[measured] InF3 (R-3c): melting point = 1440 K
[measured] NO2 (Im-3): melting point = 262 K
[measured] CsCu2Br3 (Cmcm, powder): melting point = 624 K
[measured] ThN (Fm-3m): melting point = 3060 K
[measured] U (Im-3m): melting point = 1410 K
[measured] MnCuSb (F-43m): melting point = 1070 K
[measured] ZnGeP2 (F-43m): melting point = 1310 K
[measured] TlBiSe2 (R-3m): melting point = 993 K